Some typical values of the band gap are 0 eV for NbSi2, 0 eV for CeIr2Si2, 0 eV for UPt2Si2 and 1.41 eV for Cu2.10Zn1.02Ge0.77Si0.20Se4.